Cs2SnI3.18Br2.82
Band gap: 1.52 eV

bismuth(I) bromide
Band gap: 0.22 eV

caesium titanium bromide (Cs₂TiBr₆)
Band gap: 1.8 eV

cesium bismuth bromide
Band gap: 2.54 eV

BaBrI
Band gap: 5.58 eV

KZn₂BO₃Br₂
Band gap: 5.93 eV

caesium antimony bromide
Band gap: 2.36 eV

mercuric bromide (HgBr₂)
Band gap: 3.6 eV

CsSn₂Br₅
Band gap: 3.3 eV

nickelous bromide (NiBr₂)
Band gap: 3.5 eV